Potassium nickel trifluoride (KNiF3) is an insulator. Its band gap is approximately 6.2 eV.

NbNi2Ga is a metal, with no band gap.

The band gap of RbNi2Se2 is 0 eV, as it is metallic.

For Ni(CN)2, the band gap is 2.0 eV.

Yb2Ni12As7 is a metal ($E_g$ = 0 eV).

YbNiSn has a band gap of 0 eV. It is a metal.